Pb0.975Na0.025Se0.5S0.25Te0.25
Bandgap: 0.28 eV

AgPbSbS3
Bandgap: 1.5 eV